Measured properties

## NaCl (Fm-3m): Formation volume of a Schottky pair (one Na vacancy plus one separate Cl vacancy) in NaCl at 600-700 C, per mole of pairs; a value above the molar volume of 27 cm3/mol means outward relaxation around the vacancies
Measured results
value: 40.8 cm3/mol